Values from experiment

composition & method & value [muB per metal atom] \\
\hline
Mn2AlB2 (Cmmm, 5 K): Saturation magnetization at 5 K, averaged per Mn or Fe atom, with 64% of the Mn in Mn2AlB2 replaced by Fe & experiment & 0.57 \\
Mn5Si3 (P63/mcm, polycrystal): Saturation moment per metal atom (average over Mn and Fe) of ferromagnetic MnFe4Si3, with 80% of Mn replaced by Fe (undoped Mn5Si3 is antiferromagnetic) & experiment & 1.7 \\